Measured properties

Measurements on Co2SiO4 (Pnma) yield an elastic constant C44 of 64 GPa.